The band gap is 2.22 eV in SbSBr, against 0.16 eV in MgAgSb.

RuSbTe is a semiconductor with a band gap of 0.5 eV.

Take the band gap of AgSbO3 (ilmenite) to be 2.4 eV.

Consider FeNiSb6, which has a band gap of approximately 0.16 eV.

The band gap is 0.3 eV in Sb2Te3, against 0.22 eV in MgTi(NiSb)2.

Nd4InSbS9's band gap is about 2.12 eV.

Mn(SbO2)2 is characterized by a band gap of 2.65 eV.

The band gap of Gd2InSbO7 is 2.9 eV.